HoB12
Band gap: 0 eV

Ho(FeGe)2
Band gap: 0 eV

HoNi2B2C
Band gap: 0 eV

LuI3
Band gap: 4.2 eV

Cs2TiI2Br4
Band gap: 1.38 eV

TlPbI3
Band gap: 2.3 eV

Cs2Sn2IBr5
Band gap: 1.71 eV

CsNiI3
Band gap: 1.47 eV

Tl6SI4
Band gap: 2.04 eV

VI3
Band gap: 0.7 eV